Some typical values of the band gap are 2.25 eV for Al0.25Ga0.25In0.5P, 1.58 eV for CaCd2P2, 3.7 eV for Zn2PN3, 0 eV for LaORuP, 0 eV for MoRuP, 3.3 eV for Zn3(PS4)2, 2.76 eV for AgZnPS4, 1.3 eV for LiCdP, 1.6 eV for BaGe7P12 and 0.2 eV for As0.19P0.81.